Table 9. Band gap of some solids
Material	$E_g$ (eV)
CeInCu₂	0
indium(III) nitride	0.7
In₃GaAs₄	0.57
Ce₂PdIn₈	0